Nb2Se3 is metallic, so its gap is 0 eV.

FeNi2Se4 is a metal ($E_g$ = 0 eV).

The accepted value for the gap of MnPSe3 is 2.27 eV.

CuIn5Se8 is characterized by a gap of 1.32 eV.

Ga2Se0.3Te2.7 and K4Hf3Se14 have gaps of 1.15 and 2.02 eV, respectively.